La7Ni3 is a metal ($E_g$ = 0 eV).

It takes 2.8 eV to lift an electron across the band gap of La2S3.

The band gap of LaPt3Si is 0 eV, as it is metallic.

What is the band gap of LaSi? It has none, as it is a metal.